Experimental results

In the laboratory, Sr2HoReO6 (P21/c, powder) shows a unit cell of b = 5.821 Å.

According to lab measurements, Na3Sb (P63/mmc) has a unit cell of c = 9.515 Å.

In the laboratory, ScSi2Rh (Pnma) shows a unit cell of a = 6.292 Å, b = 4.025 Å, c = 9.517 Å, 15.06 Å³ per atom.

In the laboratory, Cs2KMoF6 (Fm-3m, powder) shows a unit cell of a = 9.21 Å.

In the laboratory, CeIn2Ni (Cmcm) shows a unit cell of a = 4.408 Å, b = 18.343 Å, c = 21.788 Å, 22.02 Å³ per atom.

According to lab measurements, Sr2CoO2Cl2 (I4/mmm, powder) has a unit cell of a = 4.063 Å, c = 15.125 Å.

According to lab measurements, Na2Ca2Ta3O10 (I4/mmm) has a unit cell of a = 3.887 Å, c = 28.655 Å, 12.73 Å³ per atom.

According to lab measurements, BPt (P63/mmc) has a unit cell of a = 3.358 Å, c = 4.058 Å, 9.91 Å³ per atom.

In the laboratory, Ag5Pb2O6 (P-31m) shows a unit cell of a = 5.932 Å, c = 6.41 Å, 15.03 Å³ per atom.

In the laboratory, BaSn3Au (I4mm, 293 K) shows a unit cell of a = 4.997 Å, c = 11.111 Å, 27.75 Å³ per atom.

According to lab measurements, AlSnBO4 (Pnma, powder) has a unit cell of c = 7.739 Å.

According to lab measurements, Na3B20 (Cmmm) has a unit cell of a = 5.701 Å, b = 18.695 Å, c = 4.151 Å, 9.62 Å³ per atom.

In the laboratory, C8H9ClN2 (P-1, 110 K) shows a unit cell of 9.95 Å³ per atom.

In the laboratory, Nb2O2F3 (P-1, 83 K) shows a unit cell of 12.84 Å³ per atom.

In the laboratory, Pr2Mo2C3 (P21/c) shows a unit cell of 15.66 Å³ per atom.

According to lab measurements, P (P-1) has a unit cell of a = 5.479 Å, b = 10.786 Å, c = 10.962 Å.